| Material | E_g (eV) |
|---|---|
| V3Au | 0 |
| NaAu(IO3)4 | 2.6 |
| cesium auride (CsAu) | 2.5 |
| gold (Au) | 0 |